BiOF is a wide-gap material with an energy gap of around 3.6 eV.

It takes approximately 3.42 eV to lift an electron across the energy gap of Cs2NaBiCl6.

The energy gap of MoBe12 is 0 eV, as it is metallic.

FeBe2 has no energy gap: it is a metal.